For trimolybdenum phosphide, the band gap is zero. The conduction band of Ag1.5Cu1.5PS4 lies around 2.37 eV above its valence band.